The bandgap in Ba5In4Te4S7 amounts to 2.13 eV.

Ba3Zn6(TeO6)(Si2O7)2 ($E_g$ = 4.4 eV) is a wide-gap material.

CsBa2Nb3O10 has a wider bandgap (3.25 eV) than Ba8Sn4S15 (2.31 eV).

For NaBa4Ge3S10Cl, $E_g$ = 3.49 eV.

BaAlGe is a metal, with no bandgap.